Cs3Sb1.7Bi0.3Cl9
Band gap: 2.85 eV

Cs₂Hg₃S₄
Band gap: 2.81 eV